How wide is the band gap in Cs2SnCl2.35Br3.65? It's about 3.4 eV. The conduction band of Hg3AsS4Br lies 2.43 eV above its valence band. RbBr possesses a band gap of 7.4 eV. Take the band gap of Cs2AgSbBr6 to be about 1.64 eV. Another example is Cs3Bi0.96Sb1.04Br9, with a band gap of approximately 2.47 eV. Pb3Se2Br2 (Eg = 1.48 eV) is a semiconductor.